Cd(InTe2)2 is a semiconductor whose band gap is 1.15 eV. For Na2Te3Mo3O16, E_g = 2.95 eV. Iridium ditelluride has a band gap of 0 eV. It is a metal. For USbTe, the band gap is zero. Another example is Cu0.75Ag0.2InTe2, with a band gap of 0.93 eV. Dithallium tritelluride (Tl2Te3) has a 0.7 eV band gap.